Cs2NaY0.997Ce0.003Br6 (Eg = 6.16 eV) is an insulator. Rb3Na(MoO4)2's band gap is approximately 4.84 eV. The valence and conduction bands of Na2ZnSn2S6 are separated by around 2.71 eV. The valence and conduction bands of Na2Ga2SiS6 are separated by 3.93 eV. The band gap of Na2La2Ti3O10 is about 3.5 eV. Na2GeSe3 possesses a band gap of around 2.6 eV. It takes 5.9 eV to lift an electron across the band gap of NaI. Na2SrSnS4 is a wide-gap material with a band gap of approximately 3.12 eV. NaTaO3 has a band gap of 4.0 eV. Na2SrSiS4 has a band gap of about 3.87 eV.